The conduction band of Ga0.6In0.4As lies 0.9 eV above its valence band. InNi3 is metallic, so its bandgap is 0 eV. Another example is Cu0.8Ag0.2In5S8, with a bandgap of around 1.34 eV. CePtIn has a bandgap of 0 eV. It is a metal. The bandgap of Al1.04In0.96P2 is 2.3 eV. How wide is the bandgap in neodymium indate? It's about 4.13 eV. CuInGeSe4 is a semiconductor whose bandgap is 1.26 eV. Indium trifluoride (InF3) exhibits a bandgap of 8.2 eV. InAs0.4Sb0.6 is known to have a bandgap of 0.1 eV. Indium(II) sulfide (InS) has a 1.9 eV bandgap.